Pb10Ag3Sb11S28 has a 1.39 eV band gap. The valence and conduction bands of silver selenogallate are separated by 1.8 eV. AgMg3 is a metal ($E_g$ = 0 eV). $E_g$(silver bismuth telluride (AgBiTe2)) = 0.3 eV. CsAgPSe3 is known to have a band gap of about 2.55 eV. With a band gap of about 2.18 eV, AgGaO2 (β) is a semiconductor. Metallic silver is a metallic conductor, and has no band gap. AgHgAsS3's band gap is around 1.9 eV. The accepted value for the band gap of Ba2CoO2Ag2Se2 is around 1.49 eV. What is the band gap of AgIn5Te8 (alloy)? It is 0.99 eV.